LaOCuSe (E_g = 2.8 eV) is a semiconductor.

EuSe has a band gap of about 1.8 eV.

The conduction band of InSe lies 1.25 eV above its valence band.

It takes 1.21 eV to lift an electron across the band gap of GeS0.15Se0.85.

CuSe3Br's band gap is about 2.0 eV.

For Ga2Se0.3Te2.7, the band gap is approximately 1.15 eV.

The conduction band of TlDyP2Se6 lies around 2.03 eV above its valence band.

Take the band gap of BeSe to be about 4.2 eV.

Ba2GaSe4 is known to have a band gap of about 1.63 eV.

How wide is the band gap in MnPSe3? It's about 2.27 eV.